Measured properties

As measured, CClN (Pmmn, polycrystal, 78 K) is found to have a highest zone-centre phonon of 2210 cm⁻¹.
RbBrF6 (R-3, powder) was studied experimentally, and its highest zone-centre phonon equals 564 cm⁻¹.